Pd2SnTm has no band gap: it is a metal. The band gap of Na4SnS4 is 3.25 eV. Ge0.825Sn0.175 is characterized by a band gap of approximately 0.38 eV. How wide is the band gap in Sn2P2Se6? It's approximately 1.73 eV. Tl2SnTe5 possesses a band gap of 0.25 eV. Pd3Sn2 has no band gap: it is a metal. Cu2BaSnS4 is characterized by a band gap of around 1.95 eV. Nb6Sn5 is metallic, so its band gap is 0 eV. The conduction band of K2Hg3Sn2S8 lies around 2.4 eV above its valence band. NaSnAs possesses a band gap of approximately 0.65 eV.